Lead hafnate possesses a band gap of 3.4 eV.

ThSeO is known to have a band gap of about 1.65 eV.

The band gap of chromium(III) tantalate (2.82 eV) is narrower than that of scandium(III) oxide (6.0 eV).

Y₂O₂Bi has a band gap of 0 eV. It is a metal.

For Gd₂TiZnO₆, E_g = 3.8 eV.

The accepted value for the band gap of lanthanum rhodium oxide (LaRhO₃) is 1.6 eV.

The accepted value for the band gap of SiHO0.14 is 2.47 eV.

Li0.016Ni0.984O has a band gap of approximately 3.85 eV.

Arsenic(III) oxide (As₂O₃) is a wide-gap material whose band gap is 4.0 eV.